Palladium disulfide is characterized by a gap of about 0.7 eV. E_g(Cu0.88Ga0.815Ge0.17S2) = 2.15 eV. E_g(CuHgSCl) = 1.52 eV. CsCuZrS₃ and copper indium sulfide have gaps of 1.42 and 1.53 eV, respectively. NaLiZnS₂ possesses a gap of around 3.41 eV. The valence and conduction bands of LaS0.254Se0.746F are separated by 2.28 eV. The accepted value for the gap of calcium indium sulfide is 1.98 eV. Hg₃AsS₄Br possesses a gap of 2.43 eV. The gap of CdMo₆S₈ is 0 eV, as it is metallic.